## Ta2C (P-3m1, 293 K)
Measured results
unit cell: a = 3.106 Å, c = 4.946 Å, 13.77 Å³ per atom

## C6H7ON3 (P21/c, 173 K)
Measured results
unit cell: 9.69 Å³ per atom

## Dy5Mg5Al12Fe4Si6 (P4/mmm, 296 K)
Measured results
unit cell: a = 11.655 Å, c = 4.067 Å, 17.26 Å³ per atom

## OsO2 (P42/mnm)
Measured results
unit cell: a = 4.519 Å, c = 3.196 Å, 10.88 Å³ per atom

## Rb2Cr4CuH4O16 (P-1)
Measured results
unit cell: 14.11 Å³ per atom

## K2Ti4O9 (C2/m)
Measured results
unit cell: a = 18.25 Å, b = 3.79 Å, c = 12.01 Å

## MgSiO3 (Pnma, 297 K)
Measured results
unit cell: a = 4.944 Å, b = 6.915 Å, c = 4.79 Å

## CaSO4 (Cmcm, powder, 295 K)
Measured results
unit cell: c = 7.003 Å

## Nb2SnC (P63/mmc, powder, 293 K)
Measured results
unit cell: a = 3.243 Å, c = 13.774 Å

## Li2HfF6 (P-31m)
Measured results
unit cell: a = 4.975 Å, c = 4.645 Å

## TmMnGe (P-62m)
Measured results
unit cell: a = 6.918 Å, c = 4.128 Å, 19.01 Å³ per atom

## H6C5O2 (P21/c, 163 K)
Measured results
unit cell: 9.14 Å³ per atom